Some typical values of the energy gap are 0 eV for LaCo₂AsN and 0 eV for La₅Rh₄.